Gadolinium disilicide (GdSi₂) is metallic, so its bandgap is 0 eV. CeIrAl₄Si₂ is a metal ($E_g$ = 0 eV). Zirconium disilicide has a bandgap of 0 eV. It is a metal. Consider Mn₄Si₇, which has a bandgap of about 0.6 eV. CeFe₉Si₄ has a bandgap of 0 eV. It is a metal. The bandgap in Na₆Si₃S₈O amounts to approximately 3.57 eV. It takes 1.54 eV to lift an electron across the bandgap of iron thiosilicate. Cu1.95Zn1.00Ge0.37Si0.64Se4 is known to have a bandgap of 1.78 eV. CePt₃Si is a metal ($E_g$ = 0 eV). $E_g$(silicon nitride (Si₃N₄)) = 5.05 eV.